ZnTe (F-43m, 1.8 K): Acceptor level of a single substitutional Ag atom on the Zn site in ZnTe, as energy above the valence-band maximum (dilute doping) by measurement -> value 121 meV
GaAs (F-43m): Depth of the As vacancy's (+/0) ionisation level below the conduction-band minimum (positive = below the edge); the vacancy may be isolated or part of a complex by measurement -> value 140 meV
C (P6/mmm, film, 1 layer): Work function of one-layer graphene minus that of the thick, graphite-like part of the same flake (positive: the thin sheet's is higher), hole-doped on SiO2 and measured in air by measurement -> value 150 meV
MnBi (P63/mmc, 5 K): Heisenberg exchange constant J6 in ferromagnetic MnBi between sixth Mn neighbours, two Mn planes apart (12 neighbours, 7.462 A); H = sum over pairs of J Si.Sj, negative favours parallel spins by measurement -> value -0.63 meV
SiC (P63mc, 6-layer polytype): Ionisation energy of the Ga acceptor on the cubic-like Si sites of 6H-SiC: acceptor level measured upward from the valence-band maximum, dilute Ga doping by measurement -> value 333 meV
SiC (P63mc, 6-layer polytype, film): Carrier ionisation energy of As donors in 6H-SiC, positive below the conduction band edge; one value for all lattice sites, dilute As (solubility limit in the low 1e18 cm-3 range), Si or C sublattice not stated by measurement -> value 80 meV
SiC (P63mc, 6-layer polytype, 1.3 K): Energy of the C-D bond-stretching mode of deuterium on a vacant Si site (D bonded to one neighbouring C) in D-implanted SiC, seen as a strong luminescence line displaced this far below the no-phonon line at 1.3 K; dilute D, amount not given by measurement -> value 274 meV
ZnTe (F-43m, film): Binding energy of the in-gap centre that iodine doping creates in ZnTe (emission band at 2.22 eV), assigned to a zinc-vacancy-iodine complex and not to the isolated iodine donor by measurement -> value 170 meV
InP (F-43m, nanostructure): Band gap of wurtzite InP minus that of zinc blende InP (positive: the wurtzite gap is wider), from photoluminescence of single nanowires by measurement -> value 80 meV
ZnTe (F-43m): Ionisation (hole binding) energy of the substitutional Na acceptor on the Zn site in ZnTe, measured upward from the valence-band top, for dilute Na by measurement -> value 62.8 meV
GaCuSe2 (I-42d, film): Ionisation energy of the shallow acceptor A1, measured upward from the valence-band maximum; assigned to the Cu vacancy from its dependence on Cu excess and by comparison with theory by measurement -> value 60 meV
BaTiO3 (Pm-3m, powder): Binding energy of the spin-singlet (zero-moment) pairs formed by the electrons that Nb donates, in cubic BaTiO3 with 10% of Ti replaced by Nb; positive is the energy needed to split one pair into two spin-1/2 polarons by measurement -> value 105 meV
MgO (Fm-3m, powder): Exchange constant J2 between second-neighbour Co2+ moments (180 degree Co-O-Co) in MgO with 3% of Mg replaced by Co, for H = 2J S1.S2 with S = 3/2; positive means antiferromagnetic by measurement -> value 3.09 meV
Bi (R-3m, film): Effective thermal gap Eg, from resistivity ~ exp(Eg/2kT), of a Bi/Sb superlattice of 10 A Bi / 1 A Sb (period 11 A) stacked along the trigonal axis, i.e. (0001) interfaces; random-alloy films of the same average composition give 35-40 meV by measurement -> value 29 meV
MnTe (P63/mmc, 5 K): Approximate magnon (spin-wave) gap opened in MnTe by about 3% Li, at 5 K, as the anisotropy changes from easy-plane to easy-axis; the lowest magnon of undoped MnTe is ungapped by measurement -> value 6 meV
BN (P63/mmc, 6 K): Shift of the indirect exciton's phonon-assisted emission lines on going from AA'-stacked hBN (P63/mmc) to Bernal AB-stacked BN (P-6m2), Bernal minus AA'; positive means a larger optical gap in Bernal BN (approximate, 6 K) by measurement -> value 74 meV